formula	value (measured) [eV]
AlGaAs2 (F-43m): Activation energy for thermal emission of an electron from the minority, shallower DX-like Se donor state (under 5% of the deep donor density) in Se-doped AlxGa1-xAs, x = 0.23 to 0.41 (a barrier, positive)	0.24
HfS2 (P-3m1): Activation energy of electrical conduction from 300 to 380 K in an HfS2 crystal doped with 0.54 at.% Mn (1.7% of the metal atoms), read as the approximate depth of the donor level below the conduction-band bottom; lower than the 0.463 eV of the undoped crystal	0.297
GaAs (F-43m, zinc blende): valence-band shear deformation potential b	-1.7
GeSe (Pnma, 100 K): Photon energy of the peak of the Bi-induced sub-gap impurity band in the photoconductivity of GeSe crystals doped with 1.0 at.% Bi (nominal), at 100 K; it moves down from 1.11 eV at 0.5 at.% Bi and grows stronger. The authors place Bi on Ge sites, not Se sites	1.06
CdTe (F-43m): Arrhenius activation energy for diffusion of indium in CdTe held at Cd saturation, between about 400 and 850 C	2.21
PbClF (P4/nmm): Formation enthalpy of one set of Schottky defects in PbFCl (one Pb, one F and one Cl vacancy together; positive means energy is needed), from ionic conductivity parallel to the c axis; uncertainty 0.48 eV	2.58
Cu2GeS3 (Cc, film): Band gap of Cu2GeS3 in its monoclinic form (Cu and Ge ordered), grown above 500 °C. This is the gap itself, not a shift: it lies 0.32 eV above the 1.23 eV of the cubic, cation-disordered form in the same study	1.55
InSb (F-43m): Dissociation energy of substitutional Li in n-type InSb (the energy needed for an implanted Li atom to leave its lattice site), estimated from its measured stability up to about 475 K	1.2
In2O3 (R-3c, film, (0001) face, 300 K): Pinned Fermi level at the (0001) surface of corundum-type In2O3, as its height above the valence-band maximum (positive = above; +/-0.05 eV). It lies inside the conduction band, so electrons accumulate at the surface. This is not a work function	3.5
TiCdO3 (Pna21, powder): Band gap of CdTiO3 in the non-polar orthorhombic perovskite (Pnma) phase; the gap itself, not a shift (the same work finds 2.9 eV for the R-3 ilmenite phase)	2.8
ZnO (P63mc, film): Energy of the localized level of Se substituting for O, measured upward from the ZnO valence-band maximum, from a band-anticrossing fit to the red-shifted optical absorption of ZnO1-xSex films with x < 0.12	0.9
Cd(InS2)2 (Fd-3m): S vacancy level in CdIn2S4: literature energy of the photoluminescence band assigned to an electron falling from the sulfur-vacancy donor level to the valence band (optical height above the valence band in emission; the level is excited at about 2.3 eV)	1.8
GaN (P63mc, film, 20 K): Photon energy of the broad sub-gap excitation band of Eu3+ red luminescence in GaN with 1 at.% Eu, assigned to charge transfer from N to the 4f shell of Eu on a Ga site; it lies below the host's free exciton at 3.49 eV (20 K)	3.2
PbS (Fm-3m, nanostructure): Bowing parameter b (± 0.045 eV) of the optical gap of PbS1-xSex nanocrystals versus Se fraction x, with Eg = (1-x)Eg(PbS) + x Eg(PbSe) - b x(1-x), so negative b means a gap above the straight line; influenced by quantum confinement and dot size, not a bulk value	-0.19
GaSe (R3m): Height above the valence-band top of the deeper of two acceptor levels in Li-doped p-type GaSe (0.02 to 0.21 at.% Li; Li site not stated); it coincides with the radiative centre whose emission grows with Li content	0.08
GaP (F-43m): Depth below the conduction-band minimum (optical threshold) of the -/0 level of the WA1 centre in GaP, attributed to the Ga-on-P antisite, probably as part of a complex	1.2